| Crystal | Eg (eV) |
|---|---|
| CF0.5 | 2.2 |
| aluminium fluoride | 11.0 |
| Sr2TiO3F2 | 3.36 |
| silver(II) fluoride (AgF2) | 2.2 |
| EuFBiS2 | 0 |
| Ba2SnS3F2 | 3.21 |